Reported measurements

[measured] RbC4SO3F9 (P21/c, 173 K): unit cell = 13.57 Å³ per atom
[measured] Ba2MgReO6 (Fm-3m, powder, 50 K): unit cell = a = 8.07 Å
[measured] NaAgIn2GeS6 (Cc, 293 K): unit cell = c = 12.184 Å
[measured] CH9N9 (P-1, 193 K): unit cell = 8.80 Å³ per atom
[measured] La5Sn3I (P63/mcm): unit cell = a = 9.673 Å, c = 6.987 Å
[measured] CeAlSi0.7Ge0.3 (I41md): unit cell = a = 4.259 Å, c = 14.616 Å
[measured] C5H5ON3 (P21/c, 10 K): unit cell = 9.62 Å³ per atom
[measured] CsI4 (P21/c, 296 K): unit cell = a = 10.285 Å, b = 8.981 Å, c = 11.21 Å
[measured] LiIn2Ru (Fm-3m): unit cell = a = 6.439 Å, 16.69 Å³ per atom
[measured] BaZr0.98Ti0.02Si3O9 (P-6c2): unit cell = a = 6.737 Å, c = 9.997 Å
[measured] BaAl2Si2O8 (P21/c): unit cell = 14.31 Å³ per atom
[measured] AgI (F-43m): unit cell = a = 6.499 Å, 34.31 Å³ per atom
[measured] C12H24Br2N6S3Zn (R3, 296 K): unit cell = a = 11.359 Å, c = 14.517 Å, 11.27 Å³ per atom
[measured] LaBO3 (Pnma): unit cell = a = 5.88 Å, b = 5.13 Å, c = 8.3 Å, 12.52 Å³ per atom
[measured] YbMg1.63Zn0.23Bi1.87 (P-3m1, doped, trigonal CaAl2Si2-type, 300 K): unit cell = c = 7.663 Å
[measured] SnSe (Pnma, powder, orthorhombic GeSe-type, Pnma setting): unit cell = a = 11.507 Å, b = 4.155 Å, c = 4.447 Å
[measured] ScRuSi (P-62m): unit cell = a = 6.851 Å, c = 3.423 Å
[measured] Mg1.28Ni0.72SiO4 (Pnma, 295 K): unit cell = c = 4.744 Å
[measured] KCoO2 (P4/nmm, powder): unit cell = a = 3.811 Å, c = 7.908 Å
[measured] LiGa2Rh (Fm-3m): unit cell = a = 6.007 Å, 13.55 Å³ per atom
[measured] K2MoS4 (Pnma, 153 K): unit cell = a = 9.32 Å, b = 6.843 Å, c = 12.081 Å, 27.52 Å³ per atom
[measured] GdRuAsO (P4/nmm): unit cell = a = 4.039 Å
[measured] La2LiRuO6 (P21/c, powder, 300 K): unit cell = a = 5.556 Å, b = 5.598 Å
[measured] Mo4H8N2O13 (P-1, 295 K): unit cell = 10.98 Å³ per atom
[measured] CsTiBr3 (P63/mmc): unit cell = a = 7.656 Å, c = 6.357 Å, 32.27 Å³ per atom
[measured] K2C3O5N4 (P21/c, 296 K): unit cell = 13.35 Å³ per atom
[measured] KAl4Si2O12 (C2/c): unit cell = 12.42 Å³ per atom
[measured] H9C6S2N (P21/c, 293 K): unit cell = 10.36 Å³ per atom
[measured] Ba4As2O (I4/mmm): unit cell = a = 5.125 Å
[measured] Sb (Cmce, film, 1 layer, 295 K): unit cell = a = 4.29 Å
[measured] Na2Te (Fm-3m): unit cell = a = 7.3 Å, 32.42 Å³ per atom
[measured] LiZn (Fd-3m): unit cell = a = 6.209 Å, 14.96 Å³ per atom